composition	electron mass (experimental) [m_e]
GaAs (F-43m)	0.066